Band gap
- Cd0.95Mn0.05Te: 1.66 eV
- Hg0.8Cd0.2Te: 0.17 eV